Ir3Si5Y2
Band-gap energy: 0 eV

YCuOSe
Band-gap energy: 2.58 eV

Y2Fe14B
Band-gap energy: 0 eV

yttrium
Band-gap energy: 0 eV